Ag0.5Ga0.5Ge0.5Se2
Bandgap: 1.86 eV

ZrAl₃
Bandgap: 0 eV

YAl₂Si₂
Bandgap: 0 eV

CuAlBr₂Cl₂
Bandgap: 4.39 eV

SrLiAl₃N₄
Bandgap: 4.7 eV

AlRu
Bandgap: 0 eV

BaAl₂S₄
Bandgap: 4.1 eV

LiAlSe₂
Bandgap: 3.6 eV

Mn₂Al₃
Bandgap: 0 eV

CePd₅Al₂
Bandgap: 0 eV